YSeBO2 is a wide-gap material. Its band gap is 3.45 eV.

LaNi12B6 has no band gap: it is a metal.

What is the band gap of B (β-rhombohedral)? It is around 1.56 eV.

BN (hexagonal) (Eg = 5.96 eV) is an insulator.

The conduction band of Ba5(BO3)3F lies about 5.3 eV above its valence band.

Scandium nickel borocarbide is a metal (Eg = 0 eV).